SiC (F-43m): Share of dilute implanted In atoms that sit close to substitutional Si sites in 3C-SiC after room-temperature implantation (4e12 cm-2): 60 ± 9 %. The rest are on low-symmetry (random) sites by measurement -> value 60 % of implanted In atoms